Band gap
- CsTl0.84Cl3: 2.5 eV
- hafnium chloronitride: 3.5 eV